Sr2CrNbO6
Band gap: 2.36 eV

BaFe2(PO4)2
Band gap: 1.5 eV

VAl(TeO4)2
Band gap: 2.9 eV

BaZnBO3F
Band gap: 5.56 eV